The valence and conduction bands of Pb14As6S23 are separated by 1.38 eV.

For Hg3AsS4Br, the band gap is approximately 2.43 eV.